Ir3La has a band gap of 0 eV. It is a metal.

LaIr2Si2 is a metal, with no band gap.

Ge10Ir4Y5 has no band gap: it is a metal.

Y2Ir2O7 is a narrow-gap material with a band gap of approximately 0.4 eV.